Values from experiment

According to lab measurements, CsCoF4 (I-4c2) has a unit cell of a = 12.435 Å, c = 12.861 Å, 16.57 Å³ per atom.
In the laboratory, La0.74Y0.26Cu2 (P6/mmm, 300 K) shows a unit cell of a = 4.324 Å, c = 3.738 Å.
According to lab measurements, Ba0.5La0.5CoO3 (Pm-3m) has a unit cell of a = 3.886 Å.
In the laboratory, Zr2BIr6 (Fm-3m, powder) shows a unit cell of a = 7.99 Å.